Gd0.88Yb0.1Er0.02VO4 (I41/amd, nanostructure) | measured | unit cell a = 7.193 Å, c = 6.339 Å
MgNi2P (Pnma, powder) | measured | unit cell a = 6.477 Å, b = 6.364 Å, c = 5.001 Å
LuTaO4 (P2/c) | measured | unit cell 11.92 Å³ per atom
Ca2CO4 (Pnma) | measured | unit cell a = 6.261 Å, b = 4.859 Å, c = 8.488 Å, 9.22 Å³ per atom
BaTiCu4P4O17 (P4212, 294 K) | measured | unit cell a = 9.603 Å, c = 7.121 Å, 12.16 Å³ per atom
Ge3Mo5 (I4/mcm) | measured | unit cell a = 9.845 Å, c = 4.965 Å
SnO2 (P42/mnm) | measured | unit cell a = 4.736 Å, c = 3.187 Å, 11.91 Å³ per atom
NaV2O5 (Pmmn, alpha' high-temperature orthorhombic, 300 K) | measured | unit cell a = 11.316 Å, b = 3.611 Å, c = 4.797 Å
C12H30Si2Te (C2/c, 123 K) | measured | unit cell 9.94 Å³ per atom
NaC (Immm, powder) | measured | unit cell b = 5.386 Å
Y2Ru2O7 (Fd-3m, powder) | measured | unit cell a = 10.143 Å
Cs2SiSe4 (C2/m, 298 K) | measured | unit cell 35.12 Å³ per atom